CeRh3C (Pm-3m, roughly, below 10 K, from the heat capacity, on a polycrystal) | measured | Sommerfeld coefficient 5 mJ/(mol K²)
YbGa5Co (P4/mmm, on a single crystal) | measured | Sommerfeld coefficient 11 mJ/(mol K²)
Nb3Ge (Pm-3n, by heat capacity) | measured | Sommerfeld coefficient 30 mJ/(mol K²)
LiGa2Ir (Fm-3m, by heat capacity, on a polycrystal) | measured | Sommerfeld coefficient 5.5 mJ/(mol K²)
ThIr (Cmcm, from the heat capacity) | measured | Sommerfeld coefficient 4.8 mJ/(mol K²)
TaPbS2 (P63/mmc, on a single crystal) | measured | Sommerfeld coefficient 6.1 mJ/(mol K²)
CeSn3 (Pm-3m) | measured | Sommerfeld coefficient 53 mJ/(mol K²)
NiSe2 (Pa-3, give or take 1, by heat capacity) | measured | Sommerfeld coefficient 8.5 mJ/(mol K²)
CoSe2 (Pa-3, from the heat capacity, on a single crystal) | measured | Sommerfeld coefficient 18 mJ/(mol K²)
SrCo2P2 (I4/mmm, roughly, from the specific heat) | measured | Sommerfeld coefficient 40 mJ/(mol K²)
Ti (P63/mmc, from the low-temperature heat capacity) | measured | Sommerfeld coefficient 3.4 mJ/(mol K²)
LiFeAs (P4/nmm, above the critical temperature, by relaxation calorimetry, on a single crystal) | measured | Sommerfeld coefficient 10 mJ/(mol K²)
Li2Pt3B (P4332, from the specific heat) | measured | Sommerfeld coefficient 7 mJ/(mol K²)
UAu2Si2 (I4/mmm, roughly, in the magnetically ordered state, from the heat capacity, on a single crystal) | measured | Sommerfeld coefficient 180 mJ/(mol K²)
NbB (Cmcm, roughly) | measured | Sommerfeld coefficient 1.4 mJ/(mol K²)
Rh3Bi14 (Fddd, give or take 1, by heat capacity, on single crystals) | measured | Sommerfeld coefficient 8 mJ/(mol K²)